The band gap of Mo3Pt is 0 eV, as it is metallic. Disodium molybdate is a wide-gap material. Its band gap is 4.57 eV. For lanthanum(III) molybdate, Eg = 3.6 eV. For MoWS4, the band gap is 1.4 eV.